Experimental results

compound	unit cell (measured)
EuGd2O4 (Pnma, powder)	c = 12.044 Å
KCuPO4 (P21)	14.19 Å³ per atom
Nd2BiO2 (I4/mmm, powder)	c = 13.67 Å
Pr2SeO2 (P-3m1)	a = 4.009 Å, c = 7.031 Å, 19.57 Å³ per atom
LiCo0.95Cd0.05O2 (R-3m)	c = 14.062 Å
ZrNiGe (Pnma)	a = 6.553 Å, b = 3.883 Å, c = 7.36 Å
SrMg2Sb2 (P-3m1, polycrystal)	a = 4.701 Å, c = 7.822 Å
TmPt3 (Pm-3m, powder)	a = 4.04 Å
ThS (Fm-3m)	a = 5.682 Å, 22.93 Å³ per atom
Ti2FeNiSb2 (F-43m)	a = 5.911 Å
Ag2O (Pn-3m)	a = 4.76 Å, 17.98 Å³ per atom
Gd3NiGaS7 (P63, powder)	c = 6.097 Å
V0.7Mo0.3O2 (P42/mnm, tetragonal rutile-type (average structure), 300 K)	a = 4.624 Å, c = 2.865 Å
TiO (Fm-3m, powder)	a = 4.177 Å
Li2GaRh (F-43m)	a = 6.032 Å, 13.72 Å³ per atom
CaSiF6 (R-3, powder)	a = 5.35 Å, c = 13.583 Å